The band gap in Ga1.8In0.2O3 amounts to 4.36 eV. The band gap in cobalt(II) titanate (CoTiO3) amounts to about 2.25 eV. The accepted value for the band gap of vanadia (V2O5) is 2.24 eV. Going from Sr3.00N0.97O0.050Bi1.060 to ZnBaOS, the band gap rises from 0.89 eV to 3.9 eV. For Bi2BrIO2, Eg = 1.86 eV.